Sn₂S₃
Energy gap: 1.1 eV

Ba₃ScInO₅Cu₂S₂
Energy gap: 2.41 eV

CuIn₅S₈
Energy gap: 1.3 eV

In8S2.82Te12.18
Energy gap: 1.12 eV

MnPS₃
Energy gap: 3.0 eV

PtS
Energy gap: 0.64 eV